What is the energy gap of PdSn? It has none, as it is a metal.

V3Pd has an energy gap of 0 eV. It is a metal.

How wide is the energy gap in SrPd3O4? It's around 0.22 eV.

AgPbSbS3 is characterized by an energy gap of around 1.5 eV.